The band gap is 0.46 eV for Ca2Pb, 2.36 eV for CsPbBr2.7Cl0.3, 2.72 eV for Pb3Nb2O8, 2.5 eV for Pb4SCl6, 0 eV for Pb3Ca and 1.5 eV for Pb5Sb8S17.